formula, source, quadrupole splitting [mm/s]
"FeP (Pnma, at 300 K, by Mössbauer spectroscopy, on a powder, for Fe)", experimental, 0.57
"Ca3FeRhO6 (R-3c, at room temperature, by Mössbauer spectroscopy, on a powder, for Fe)", experimental, 1.2